For Ag₂Mo₂O₇, E_g = 2.63 eV. LaAg has a band gap of 0 eV. It is a metal.